Values from experiment

- InAs (F-43m, nanostructure): Approximate decrease of the optical gap (first exciton peak) of 3.4 nm InAs nanocrystals on doping with about 8 Ag atoms per nanocrystal, which replace In near the surface (positive is a red shift from the undoped nanocrystals): value (experimental) 80 meV
- GaP (F-43m): Binding energy of the hole on a dilute Zn acceptor (Zn on a Ga site) in GaP, i.e. the acceptor level's height above the valence-band maximum; optical value, uncertainty 1 meV: value (experimental) 70.1 meV
- FeRh (Pm-3m, film, 59 K): Energy (not a shift) of the broad low peak in the Fe-projected phonon density of states of an antiferromagnetic (001) film under in-plane biaxial compression (c/a = 1.0057), at 59 K; the matching longitudinal-acoustic minimum in unstrained bulk at room temperature is about 17 meV: value (experimental) 16.3 meV
- InSe (R3m, nanostructure, 2 layers, 100 K): Height of the off-centre valence-band maximum above the valence-band edge at Γ in bilayer InSe (positive means the gap is indirect by this amount; ±20 meV; below 20 meV for three or more layers): value (experimental) 30 meV
- Ba(MnAs)2 (I4/mmm, powder, 8 K): Exchange constant times Mn spin, S·J1, between nearest Mn neighbours within a plane, in the G-type antiferromagnetic state (Heisenberg energy J Si·Sj per pair; positive favours antiparallel spins): value (experimental) 33 meV
- C (R-3m, film, 1 layer): Electron doping level of monolayer graphene with 0.4 at.% substitutional (graphitic) N: distance of the Dirac point below the Fermi level, positive for n-type (a band shift, not a band gap): value (experimental) 300 meV
- WS2 (R3m, film, 1 layer): Depth below the conduction band minimum of the lower of the two empty in-gap states of a single neutral S vacancy in monolayer WS2 (positive = below the band edge): value (experimental) 774 meV
- KTaO3 (Pm-3m): Arrhenius activation energy of the dielectric relaxation assigned to 180-degree flips of nearest-neighbour Li+-Li+ dipole pairs in KTaO3 with 5% of K replaced by Li, at 1 bar: value (experimental) 244 meV
- BaTiO3 (Pm-3m, powder): Binding energy of the spin-singlet (zero-moment) pairs formed by the electrons that Nb donates, in cubic BaTiO3 with 20% of Ti replaced by Nb; positive is the energy needed to split one pair into two spin-1/2 polarons: value (experimental) 172 meV
- Si (Fd-3m, 4.2 K): Valley-orbit splitting of the isolated As donor in Si: energy of the 1s(E) level above the 1s(A1) ground state (positive = 1s(E) lies higher, nearer the conduction band), at about 3e15 As per cm3: value (experimental) 22.44 meV
- AlCuSe2 (I-42d, film): Activation energy (depth below the conduction band) of the donor in the Zn-related donor-acceptor pair emission at 2.51 eV in lightly Zn-doped CuAlSe2: value (experimental) 110 meV
- ZnTe (F-43m): Binding (ionisation) energy of the hole on the shallow As acceptor in ZnTe, i.e. the depth of the acceptor level above the valence-band maximum (positive = inside the gap), at dilute doping: value (experimental) 73.5 meV
- Si (Fd-3m, film, (001) face): Confinement splitting of the conduction-band minimum in the thinnest Si(001) membranes (under 2 nm): the fourfold in-plane valleys lie this far above the twofold out-of-plane valleys (zero in bulk): value (experimental) 260 meV
- TeO2 (P41212): Ionisation energy of the shallow donor state proposed for isolated hydrogen in paratellurite, i.e. depth of its (+/0) level below the conduction-band edge (positive = below the edge). Measured on implanted muonium, a light analogue of H, in the dilute limit, and assigned to an interstitial bonded to a lattice oxygen, not to H on an O site: value (experimental) 6 meV
- P (Cmce, nanostructure, 3 layers): Work function of the gold substrate minus that of a three-layer black phosphorus sheet lying on it (positive means the sheet's is lower); 555 ± 7 meV, against 693 meV for thick flakes, so the work function rises on thinning: value (experimental) 555 meV
- Si (Fd-3m, 5.5 K): Ground-state binding (ionisation) energy of the substitutional Al acceptor in silicon, measured upward from the valence-band top, in the dilute limit (about 5e15 Al per cm3): value (experimental) 69.03 meV
- Ba(MnAs)2 (I4/mmm, powder, 5 K): Exchange constant times Mn spin, S·J2, between next-nearest Mn neighbours within a plane, in the G-type antiferromagnetic state (Heisenberg energy J Si·Sj per pair; positive favours antiparallel spins): value (experimental) 13.6 meV
- GaCuSe2 (I-42d): Activation energy of the donor level ascribed to the Se vacancy, measured downward from the conduction-band minimum (approximate): value (experimental) 60 meV
- GaAs (F-43m, film): Hole binding energy of the dilute Si acceptor on an As site in GaAs (level above the valence-band top): value (experimental) 34 meV
- C (Fd-3m, film): Energy of the electronic transition from the ground level of the neutral phosphorus donor in diamond up to its second bound excited state: value (experimental) 562 meV
- SiC (P63mc, 6-layer polytype): Second thermal ionisation energy of the sulfur double donor (+/2+) in 6H-SiC, as depth below the conduction band edge; the deepest of three reported levels: value (experimental) 635 meV
- Li3BS3 (Pnma, polycrystal): Activation energy of Li-ion conduction in crystalline Li3BS3 with 5% of the B replaced by Si and compensated by Li vacancies (Li2.95B0.95Si0.05S3); uncertainty 47 meV, down from 400 ± 47 meV in undoped Li3BS3 in the same study: value (experimental) 333 meV
- SiC (F-43m): Ground-state ionisation energy of the acceptor formed by Al on a Si site in cubic 3C-SiC, i.e. its level above the valence-band maximum, at dilute doping: value (experimental) 257 meV
- Si (Fd-3m, 5.5 K): Ionisation energy of the isolated substitutional Ga acceptor in silicon (level above the valence band maximum), from the onset of continuum infrared absorption: value (experimental) 72.73 meV
- GaAs (F-43m, film): Binding (ionisation) energy of the Hg acceptor in GaAs: depth of its level above the valence-band maximum, dilute limit: value (experimental) 52.5 meV
- SiC (R3m, 15-layer polytype, 77 K): Ga acceptor ionization energy (level above the valence-band top) in 15R-SiC, for the deepest of the three cubic-like Si sites; dilute Ga, about 1e18 cm-3; +/-7 meV: value (experimental) 320 meV
- ZnCu2SnSe4 (I-4, film): Increase in the band gap of kesterite Cu2ZnSnSe4 with Cu-Zn order (not Cu-Sn order), from 0.89 eV when disordered (quenched from 300 degC, order parameter near 0) to 0.96 eV when partly ordered (annealed stepwise down to 70 degC, order parameter about 0.8): value (experimental) 70 meV
- AlGaAs2 (F-43m): Optical (vertical) ionisation energy of the Te DX centre to the conduction band in Te-doped Al0.35Ga0.65As (positive): value (experimental) 850 meV
- SiC (P63mc, 4-layer polytype): Ionisation energy of the As donor on the hexagonal lattice site of 4H-SiC, positive below the conduction band edge; dilute As (implanted dose 1e14 cm-2), Si or C sublattice not stated: value (experimental) 66.8 meV
- InCuSe2 (I-42d, film): Ionisation energy of the third acceptor A3 in CuInSe2, measured upward from the valence band maximum (uncertainty 10 meV); the authors tentatively assign this acceptor to the In vacancy: value (experimental) 135 meV
- CdSe (P63mc, film): Energy by which the photoluminescence band attributed to the Se vacancy lies below the band gap (band gap minus emission peak energy), fitted over temperature: value (experimental) 447 meV
- AlAs (F-43m, film, 5 nm): Approximate binding energy of an isolated Si donor (on the Al site rather than the As site) below the in-plane X-valley (X-XY) subband, at the centre of a 5 nm AlAs layer between GaAs; confinement raises it above the bulk value: value (experimental) 70 meV